The gap is 2.9 eV for cesium europium tribromide, 0 eV for SrCsFe4As4, 1.45 eV for Cs2SnAs2Se9 and 7.3 eV for cesium bromide (CsBr).